Li0.2Na0.8AsSe2
Bandgap: 1.57 eV

CuInSe2
Bandgap: 1.02 eV